Another example is ferric iodate, with a gap of around 2.1 eV.

Ca₃Fe₂Cl₂O₅ is a semiconductor whose gap is 2.08 eV.

How wide is the gap in BaFe1.79Se3? It's about 0.3 eV.

FePSe₃ is a semiconductor with a gap of 1.3 eV.

FeCo has no gap: it is a metal.

Iron orthoniobate's gap is 2.05 eV.

PtFe is a metal, with no gap.

Take the gap of iron thiosilicate to be around 1.54 eV.

Consider BaFe₂Se₃, which has a gap of approximately 0.25 eV.

Iron(III) vanadate (FeVO₄) is characterized by a gap of 2.1 eV.